K3BSb4O13 (P-1) | experimental | unit cell 14.25 Å³ per atom
Ca3Mn1.08Ni0.92O6 (R-3c, 295 K) | experimental | unit cell a = 9.123 Å, c = 10.581 Å
C26H16N3 (P-1, 295 K) | experimental | unit cell 10.63 Å³ per atom
KLiP2O6 (P21/c) | experimental | unit cell 13.83 Å³ per atom
Al4P4C3O16 (Iba2, 100 K) | experimental | unit cell a = 14.795 Å, b = 27.363 Å, c = 8.345 Å, 15.64 Å³ per atom
HoMn2 (Fd-3m) | experimental | unit cell a = 7.5 Å, 17.58 Å³ per atom
ZrV2 (Fd-3m) | experimental | unit cell a = 7.419 Å, 17.01 Å³ per atom
UFeS3 (Cmcm, 296 K) | experimental | unit cell a = 3.801 Å, b = 11.615 Å, c = 8.702 Å, 19.21 Å³ per atom
K2TiF6 (P-3m1) | experimental | unit cell a = 5.715 Å, c = 4.656 Å, 14.63 Å³ per atom
Lu0.5Er0.5VO4 (I41/amd) | experimental | unit cell a = 7.06 Å, c = 6.253 Å
USb2 (P4/nmm, powder) | experimental | unit cell a = 4.272 Å, c = 8.741 Å
TmAl3B4O12 (R32, 293 K) | experimental | unit cell a = 9.274 Å, c = 7.218 Å, 8.96 Å³ per atom
AsSe (P21/c) | experimental | unit cell 26.63 Å³ per atom
KClF4 (I4/mcm, 100 K) | experimental | unit cell a = 6.037 Å, c = 10.757 Å
Ho(OH)2Cl (P21/m, 140 K) | experimental | unit cell a = 6.213 Å, b = 3.622 Å, c = 6.616 Å
LiYbP4O12 (C2/c, 293 K) | experimental | unit cell 12.15 Å³ per atom